For Ba3SiSe5, Eg = 2.58 eV. Ba3Lu4O9 has a wider band gap (5.64 eV) than BaFe2S3 (0.16 eV). The conduction band of BaIn2Se4 lies 2.62 eV above its valence band. Ba1.764H2.529I has a band gap of around 3.1 eV. BaTi4O9 is known to have a band gap of 3.7 eV.